The band gap of Co₄La₃Sn₁₃ is 0 eV, as it is metallic. What is the band gap of La₂Au₃Sn₆? It has none, as it is a metal. Cs₂SnI₃Br₃'s band gap is around 1.43 eV. The band gap of Li₂BaSnS₄ is 3.07 eV. BaSn₅ is a metal (E_g = 0 eV). CuAgZnSnS₄ is a semiconductor. Its band gap is around 1.4 eV. Cu₂Tl₂SnS₄ is a semiconductor. Its band gap is about 1.4 eV. Si0.096Ge0.882Sn0.022 possesses a band gap of around 0.74 eV. Li₂MgSnSe₄ is a semiconductor whose band gap is 2.62 eV. Cu₂BaSnS₄ has a 1.95 eV band gap.